Measured properties

La6Mg23Sb (Fm-3m, 298 K) was studied experimentally, and its unit cell equals a = 14.71 Å, 26.5 Å³ per atom.

As measured, Ni2.95Ag0.05Ge (Pm-3m) is found to have a unit cell of a = 3.58 Å.